SrAl2O4 has a 6.5 eV band gap. SrMnGe2O6 (E_g = 3.39 eV) is a wide-gap material. Take the band gap of Sr2CaWO6 to be around 3.6 eV. Sr2V2Se3O13 has a band gap of 2.96 eV.